NaAlSi is a metallic conductor, and has no band gap.

How wide is the band gap in NaYbSe2? It's 1.9 eV.